{"formula": "GdScS3 (Pnma, optical band gap)", "source": "experimental", "band gap [eV]": 2.1}
{"formula": "Ba2PbO4 (I4/mmm, powder, tetragonal)", "source": "experimental", "band gap [eV]": 1.7}
{"formula": "Rb2InP2S7 (Fdd2, powder, beta, orthorhombic Fdd2, UV-vis diffuse reflectance, 300 K)", "source": "experimental", "band gap [eV]": 3.2}
{"formula": "BaZrS3 (Pnma, film, distorted orthorhombic perovskite, temperature-dependent photoluminescence, 0 K)", "source": "experimental", "band gap [eV]": 1.9}